BiCuOS0.5Se0.5's forbidden gap is 0.89 eV. For Co9S8, the forbidden gap is zero. What is the forbidden gap of CdIn2S4? It is 2.28 eV. It takes about 2.08 eV to lift an electron across the forbidden gap of C18H10Cl2O2S2.